LuRuB₂
Band gap: 0 eV

CeRu₃B₂
Band gap: 0 eV

CeRu₄P₁₂
Band gap: 0.08 eV

Al₂Ru
Band gap: 0.3 eV

RuS1.95
Band gap: 1.36 eV

Ge₁₃Lu₃Ru₄
Band gap: 0 eV

Zr₂Ru₃Si₄
Band gap: 0 eV

B₄Ru₄Sc
Band gap: 0 eV

RuAs₂
Band gap: 0.8 eV

URuSn
Band gap: 0 eV